The band gap of ErIr₄B₄ is 0 eV, as it is metallic. WB₂ is a metallic conductor, and has no band gap.